barium monoxide
Band gap: 4.0 eV

BaFe₂S₃
Band gap: 0.16 eV

BaCuTeF
Band gap: 2.3 eV

Ba₄Ge₃S₉Cl₂
Band gap: 2.91 eV

Ba1.724H2.447Cl
Band gap: 3.1 eV

K₂BaP₂S₆
Band gap: 4.1 eV

BaCdGeSe₄
Band gap: 1.77 eV

BaPb₃
Band gap: 0 eV

Ba₈Al₂IrO₁₄
Band gap: 0.7 eV

Au₅Ba
Band gap: 0 eV